| Compound | Forbidden gap (eV) |
|---|---|
| YVSe2O8 | 2.7 |
| Bi12SiO20 | 3.25 |
| MnV2O6 | 1.31 |
| LaMg0.6667Ta0.3333O3 | 4.6 |
| YbVO4 | 3.79 |
| SrMnGe2O6 | 3.39 |
| ZnSnO3 | 3.5 |
| Ni3V2O8 | 2.29 |
| Ca5Mg4(VO4)6 | 2.59 |
| Cu3O4V | 1.17 |